Reported measurements

- Li2VSiO5 (P4/nmm, by magnetic susceptibility, on a single crystal): direction of the moments (measured) in the basal plane
- VBO3 (R-3c, at 4.2 K, by magnetisation measurements, on a single crystal): direction of the moments (measured) in the basal plane
- CeIrAl4Si2 (P4/mmm, at 3.2 K, by neutron diffraction, on a powder): direction of the moments (measured) along c
- CdCr2O4 (Fd-3m, in a spiral, with the lattice distorted to tetragonal, by spherical neutron polarimetry): direction of the moments (measured) in a {100} plane that contains the elongated axis
- GdSi2Au2 (I4/mmm, with k = (1/2, 0, 1/2), at a low temperature, by neutron diffraction): direction of the moments (measured) along [010]
- Cr2Si2Th (I4/mmm, at 1.5 K, by neutron diffraction, on a powder): direction of the moments (measured) in the basal plane
- ErNi2B2C (I4/mmm, of the Er moments, by neutron diffraction, for Er): direction of the moments (measured) along a
- USeO (P4/nmm, at 4.2 K): direction of the moments (measured) along c
- Mn3Pt (Pm-3m, in a triangular pattern): direction of the moments (measured) in the (111) plane
- VPO4 (Cmcm, at 2 K, by neutron diffraction, on a powder): direction of the moments (measured) along the 7.8 Å axis
- CeRh2Si2 (I4/mmm): direction of the moments (measured) along c
- PuSb (Fm-3m, by neutron diffraction, on a single crystal): direction of the moments (measured) along [001]
- TbNi10Si2 (P4/nmm, of the Tb moments, at 1.6 K, by neutron diffraction, on a powder, for Tb): direction of the moments (measured) along c
- YCo5 (P6/mmm, by magnetisation measurements): direction of the moments (measured) along c
- Bi2Fe4O9 (Pbam, by neutron diffraction): direction of the moments (measured) perpendicular to the 6.0 Å axis
- EuSe (Fm-3m): direction of the moments (measured) in the (111) plane